RbPb2Br5 possesses a bandgap of 3.51 eV.

Rb2TeBr6 is known to have a bandgap of around 2.19 eV.

The conduction band of Pb2.8SBr1.8I1.9 lies around 2.29 eV above its valence band.

TlPb2Br0.5I4.5 is a semiconductor with a bandgap of approximately 2.39 eV.